Table 3. Band gap of some solids
Material	Eg (eV)
RuAsS	1.2
Tl3NbS4	2.58
PbS	0.41
Rb2Sn2S8	2.16
GdSF	2.53
HgGaInS4	2.41
RuS1.92	1.29
PbTe0.6Se0.35S0.05	0.31
SrTb2S4	2.88
AgGaGeS4	2.8